Reported measurements

By experiment, one obtains for Fe63Ni32Co5 (Fm-3m) a unit cell of a = 3.606 Å.

Measurements on Sr2CrN3 (P-1, 173 K) yield a unit cell of 15.60 Å³ per atom.

Measurements on ZnAl2O4 (Fd-3m, powder) yield a unit cell of a = 8.07 Å.

By experiment, one obtains for C10H6BrNO2 (P-1, 122 K) a unit cell of 11.86 Å³ per atom.

By experiment, one obtains for Na3MgPCO7 (P21/m, 300 K) a unit cell of 11.58 Å³ per atom.

Measurements on Sr2TaN3 (C2/c, powder) yield a unit cell of a = 5.984 Å, b = 11.283 Å, c = 12.581 Å.

By experiment, one obtains for Li2MnBr4 (Cmmm, powder) a unit cell of a = 7.778 Å, b = 11.066 Å, c = 3.882 Å.

By experiment, one obtains for Ti3Si0.75Ge0.25C2 (P63/mmc) a unit cell of a = 3.074 Å, c = 17.748 Å.

By experiment, one obtains for H6C5N2 (I-4, 123 K) a unit cell of a = 13.725 Å, c = 10.859 Å, 9.83 Å³ per atom.

By experiment, one obtains for Fe2.75Al0.15O4 (Fd-3m) a unit cell of a = 8.39 Å.

Measurements on SiH6C2NCl3O (P21/c, 149 K) yield a unit cell of 14.61 Å³ per atom.

Measurements on Ba2YCu3O7 (Pmmm, 295 K) yield a unit cell of a = 3.819 Å, b = 3.883 Å, c = 11.669 Å.

By experiment, one obtains for Rb2LiFeF6 (R-3m) a unit cell of a = 5.88 Å, c = 28.79 Å, 14.37 Å³ per atom.

Measurements on C2H4O3N5 (P21/c, 173 K) yield a unit cell of 9.78 Å³ per atom.

Measurements on BaFeH6C5N6O4 (P1, 105 K) yield a unit cell of 13.86 Å³ per atom.

Measurements on C18H4Ba12In (Im-3, 173 K) yield a unit cell of a = 11.145 Å, 19.77 Å³ per atom.

By experiment, one obtains for HfB2 (P6/mmm, polycrystal, 91.4% dense) a unit cell of a = 3.133 Å, c = 3.463 Å.

By experiment, one obtains for SmMn2SiGe (I4/mmm, tetragonal ThCr2Si2-type, 300 K) a unit cell of a = 4.013 Å, c = 10.701 Å.

By experiment, one obtains for Pt (Fm-3m) a unit cell of a = 3.92 Å, 15.06 Å³ per atom.

Measurements on VFeO4 (Cmcm) yield a unit cell of a = 5.628 Å, b = 8.272 Å, c = 6.112 Å, 11.86 Å³ per atom.

Measurements on B2H12C8N4O5 (P21212, 120 K) yield a unit cell of a = 7.647 Å, b = 21.062 Å, c = 3.635 Å, 9.44 Å³ per atom.

By experiment, one obtains for BaTe3O7 (P21/c, 293 K) a unit cell of 16.41 Å³ per atom.

Measurements on PtSe2 (P-3m1, 1T) yield a unit cell of a = 3.728 Å, c = 5.081 Å.

By experiment, one obtains for HoCo0.5Cr0.5O3 (Pnma, orthorhombic perovskite, GdFeO3 type, Pbnm setting, 300 K) a unit cell of a = 5.197 Å, b = 5.469 Å, c = 7.458 Å.

By experiment, one obtains for Ti1.036Fe0.964H1.7 (Cmmm) a unit cell of a = 6.238 Å.

Measurements on YbPd2Si (Pnma, 298 K) yield a unit cell of a = 7.178 Å, b = 6.934 Å, c = 5.441 Å.

Measurements on CaMgSi2O6 (C2/c) yield a unit cell of 10.98 Å³ per atom.

Measurements on C3H10O2N10 (P-1, 173 K) yield a unit cell of 9.01 Å³ per atom.

By experiment, one obtains for BaMg2Au (Cmcm) a unit cell of a = 4.503 Å, b = 11.839 Å, c = 8.388 Å.

By experiment, one obtains for TlYbS2 (P63/mmc, hexagonal beta-RbScO2 type, 273 K) a unit cell of a = 3.945 Å, c = 15.277 Å.

By experiment, one obtains for C10H8 (P21/c, 5 K) a unit cell of c = 8.08 Å.

By experiment, one obtains for MoO3 (Pnma, powder, alpha, orthorhombic layered, Pbnm setting) a unit cell of a = 3.962 Å, b = 13.86 Å, c = 3.697 Å.